IrSb2 (E_g = 0.98 eV) is a semiconductor. With a band gap of around 0.4 eV, IrAsSb is a narrow-gap material. For Ir3Lu, the band gap is zero. Ir5Th is a metallic conductor, and has no band gap. ZrIr2 is a metallic conductor, and has no band gap. ThIr is a metal, with no band gap.